plumbic oxide
Forbidden gap: 1.7 eV

K₂Pb₃C₃O₉F₂
Forbidden gap: 4.32 eV

tetracesium lead hexabromide (Cs₄PbBr₆)
Forbidden gap: 3.9 eV

Na₆Pb₃(PS₄)₄
Forbidden gap: 2.7 eV

palladium silicide (Pd₂Si)
Forbidden gap: 0 eV

Nb₂PdSe₅
Forbidden gap: 0 eV

PdPAs
Forbidden gap: 0.45 eV

LuPd₂Si₂
Forbidden gap: 0 eV

palladium antimonide (PdSb)
Forbidden gap: 0 eV

palladium
Forbidden gap: 0 eV